Band gap
- Ca₃Al₂Ge₃O₁₂: 6.0 eV
- (Al0.11Ga0.89)2O3: 4.88 eV